Experimental results

Experiment gives MoS1.12Se0.88 (P63/mmc, 1 layer, A exciton in transmission, 0 K) an optical gap of 1.83 eV.